Li0.02Mg0.99Zr0.99N2 (Eg = 2.0 eV) is a semiconductor.

Bismuth zirconate (Bi₂Zr₂O₇) possesses a band gap of 2.27 eV.

What is the band gap of Zr₃Al₂? It has none, as it is a metal.

Tc₂Zr has a band gap of 0 eV. It is a metal.

Zr₄Pd₂O is a metal (Eg = 0 eV).

How wide is the band gap in zirconium disulfide? It's 1.68 eV.

The conduction band of zirconium pyrovanadate lies about 2.05 eV above its valence band.

Pb₃Zr₅ has no band gap: it is a metal.

The valence and conduction bands of BaZr0.8Sn0.2O3 are separated by about 4.5 eV.

Ti0.25Zr0.75 is metallic, so its band gap is 0 eV.